Values from experiment

Task: give the experimental result for CrB2 (P6/mmm).
Answer: Vickers hardness 20.5 GPa

Q: What Vickers hardness has been measured for NiAs2 (Pbca, load 0.98 N)?
A: 7.06 GPa.

Q: What Vickers hardness has been measured for PtBi1.4Sb0.6 (Pa-3, load 0.245 N)?
A: 4.93 GPa.

Task: give the experimental result for Fe3Ge (P63/mmc, polycrystal, load 1.96 N).
Answer: Vickers hardness 3.99 GPa

Task: give the experimental result for TlSe (I4/mcm, polycrystal, load 0.1 N).
Answer: Vickers hardness 0.7 GPa

Q: What Vickers hardness has been measured for ZrFe2 (Fd-3m, polycrystal)?
A: 8.3 GPa.

Task: give the experimental result for NdSF (P4/nmm).
Answer: Vickers hardness 4.46 GPa

Task: give the experimental result for Hg3S2Cl2 (I213, load 0.245 N).
Answer: Vickers hardness 0.471 GPa

Q: What Vickers hardness has been measured for Ag2HgS2 (P21/c, load 0.981 N)?
A: 0.843 GPa.

Task: give the experimental result for Pt0.076Mo0.924 (Im-3m, load 9.81 N, 300 K).
Answer: Vickers hardness 8.38 GPa

Q: What Vickers hardness has been measured for CaMoO4 (I41/a, (001) face, load 0.098 N)?
A: 3.73 GPa.

Task: give the experimental result for ZnAl2O4 (Fd-3m, polycrystal).
Answer: Vickers hardness 16.3 GPa

Task: give the experimental result for As (R-3m, load 0.98 N).
Answer: Vickers hardness 1.22 GPa

Q: What Vickers hardness has been measured for Ga2O3 (C2/m, (-201) face)?
A: 12.5 GPa.

Task: give the experimental result for Mg0.9952Cr0.0048MoO4 (C2/m, along b).
Answer: Vickers hardness 3.12 GPa

Task: give the experimental result for Y0.98Ca0.02CrO3 (Pnma, load 4.9 N).
Answer: Vickers hardness 13.04 GPa